Sm₂Mn₃Sb₄S₁₂ is a semiconductor whose band gap is 1.5 eV.

Take the band gap of HoNi0.92Sb to be 0.15 eV.